Values from experiment

compound	unit cell (measured)
CsCo2Se2 (I4/mmm, powder, 100 K)	a = 3.842 Å, c = 15.041 Å
HoB4 (P4/mbm, powder, 295 K)	a = 7.087 Å, c = 4.006 Å
C12H32N2O9 (C2, 120 K)	a = 10.073 Å, b = 7.394 Å, c = 12.194 Å
Sc0.75Zr0.25Al3 (Pm-3m)	a = 4.095 Å
CaMnP2O7 (P-1)	11.81 Å³ per atom
C9H10N2 (P21, 153 K)	9.33 Å³ per atom
SiO2 (P42/mnm, powder)	a = 4.178 Å, c = 2.666 Å
C6H17BNCl (P21, 150 K)	8.33 Å³ per atom
NbSe2 (P63/mmc)	a = 3.442 Å, c = 12.547 Å
Hf0.994Zr0.006SiO4 (I41/amd)	a = 6.575 Å, c = 5.966 Å
SbPO5 (C2/c)	a = 6.791 Å, b = 8.033 Å, c = 7.046 Å
K3BiS3 (P213, powder, 298 K)	a = 9.443 Å